Laboratory data

Q: What melting point has been measured for As2O3 (Fd-3m)?
A: 551 K.

Task: give the experimental result for Cr (Im-3m, by differential thermal analysis).
Answer: melting point 2134 K